Consider NaSc(SeO3)2, which has a band gap of around 5.5 eV. Consider BaSe3, which has a band gap of around 1.6 eV. How wide is the band gap in Gd4Ti(SeO)4? It's about 0.38 eV. The valence and conduction bands of CsCu5Se3 are separated by 1.4 eV. How wide is the band gap in Se0.5Te0.5? It's approximately 0.75 eV. SnSe2 is known to have a band gap of 1.0 eV.